| Material | Band gap (eV) |
|---|---|
| MgTa2O6 | 4.28 |
| MgAl | 0 |
| Mg2Ge0.2Si0.8 | 0.79 |
| MgBi2O6 | 1.8 |
| CeMg | 0 |
| MgY6Si2S14 | 2.26 |
| Mg2In | 0 |
| LiMgP | 2.43 |
| MgSiO3 | 8.8 |
| Sr2Ti0.6Mn0.4O4 | 1.8 |